For CsAu(IO₃)₄, the band gap is 2.6 eV. What is the band gap of ScAlAu₂? It has none, as it is a metal. UAu₂In is a metal (E_g = 0 eV). For Rb₂Au₂Cd₂S₄, E_g = 2.81 eV. What is the band gap of AuPb₃? It has none, as it is a metal. What is the band gap of UPt₄Au? It has none, as it is a metal. CsAu is a semiconductor. Its band gap is about 2.5 eV. For Ag₃AuSe₂, E_g = 0.9 eV. The band gap of UAu₂Al is 0 eV, as it is metallic. Consider Rb₃AuP₂Se₈, which has a band gap of around 2.22 eV.